| Material | E_g (eV) |
|---|---|
| Cu2CdGeS0.8Se3.2 | 1.45 |
| SnS0.8Se1.2 | 1.53 |